cobalt titanate (CoTiO3)
Band gap: 2.25 eV

cobalt(II) tantalate (CoTa2O6)
Band gap: 3.22 eV